B4.3C has a 2.09 eV band gap. Al(FeB)2 is a metallic conductor, and has no band gap. BS is characterized by a band gap of around 3.1 eV. LiB3O5 is characterized by a band gap of about 7.78 eV. The accepted value for the band gap of SrB4O7 is 10.33 eV. Another example is BaB2O4, with a band gap of approximately 6.2 eV.